Band gap
- HfGeTe4: 0.6 eV
- SmHfO2N: 2.85 eV